Eg(NiNb2O6) = 2.2 eV.

The bandgap of UGa5Ni is 0 eV, as it is metallic.

NiAg2O2 has no bandgap: it is a metal.

For Ni3N, the bandgap is zero.